SrLa2Ti3O10's band gap is approximately 3.14 eV. How wide is the band gap in Sr3Ti2O7? It's 3.2 eV.